| Crystal | E_g (eV) |
|---|---|
| CaPd2Ge2 | 0 |
| Ca2InN | 0 |